SrFe4Sb12 is a metal, with no band gap.

Sb2S3 is known to have a band gap of around 1.7 eV.

NdOs4Sb12 is a metal, with no band gap.

What is the band gap of Ag3Sb? It has none, as it is a metal.

How wide is the band gap in Bi0.3Sb1.7Te3? It's 0.2 eV.

The valence and conduction bands of TlSbP2S6 are separated by around 2.34 eV.